DyNiSb (E_g = 0.13 eV) is a narrow-gap material.

Cu₃DyS₃ has a bandgap of approximately 1.6 eV.

CsCdDySe₃ possesses a bandgap of 2.57 eV.

Lu0.5Dy0.5VO4 is a wide-gap material. Its bandgap is 3.64 eV.